Arsenious oxide (As₂O₃) is known to have a band gap of 4.0 eV.

For As₄U₃, the band gap is zero.

For germanium arsenide, $E_g$ = 0.8 eV.

The conduction band of In0.93Ga0.07As lies 0.48 eV above its valence band.